CePt2In7
Band gap: 0 eV

LaPt3P
Band gap: 0 eV

Pt3Th7
Band gap: 0 eV

UPt
Band gap: 0 eV

PtTi3
Band gap: 0 eV

Pu2TeO2
Band gap: 0.65 eV